Band gap
- Cu9Al4: 0 eV
- In2Cu0.9AgTe4: 0.89 eV